The band gap in K₂Sn₂S₈ amounts to approximately 2.16 eV.

SnS1.74Se0.26 is a semiconductor whose band gap is 1.92 eV.

BaZr0.5Sn0.5O3 is a wide-gap material whose band gap is approximately 4.2 eV.

The band gap of YbZnSn is 0 eV, as it is metallic.